Rb₂SnBr₃Cl₃ has a wider forbidden gap (3.14 eV) than Cu1.85Zn0.66Cd0.44SnS4.1 (1.41 eV).

SnMo₆S₆Se₂ is a metal, with no forbidden gap.

Take the forbidden gap of TlGaSnSe₄ to be approximately 1.95 eV.